- LaGaO3 (Pnma): Vickers hardness (experimental) 8 GPa
- Al2O3 (R-3c): Vickers hardness (experimental) 22 GPa
- FeNi (Fm-3m, load 4.9 N): Vickers hardness (experimental) 1.1 GPa
- Cu12Sb4S13 (I-43m, polycrystal): Vickers hardness (experimental) 2.2 GPa
- Mn3B4 (Immm): Vickers hardness (experimental) 16 GPa
- Si3N4 (P31c, (0001) face, load 0.98 N): Vickers hardness (experimental) 28 GPa
- NbB2 (P6/mmm): Vickers hardness (experimental) 23 GPa
- MnCo2Ge (Fm-3m, polycrystal, load 9.806 N): Vickers hardness (experimental) 7.3 GPa
- MoN (P63mc, load 0.49 N): Vickers hardness (experimental) 30 GPa
- Bi2Pt (Pa-3, load 0.245 N): Vickers hardness (experimental) 4.5 GPa
- Nb4AlC3 (P63/mmc, polycrystal, load 200 N): Vickers hardness (experimental) 2.6 GPa
- HgPd (P4/mmm, load 0.98 N): Vickers hardness (experimental) 1.3 GPa